Sr2Ni0.8Zn0.2TeO6 is a wide-gap material with a gap of 3.76 eV. The valence and conduction bands of TeI (α) are separated by 1.32 eV.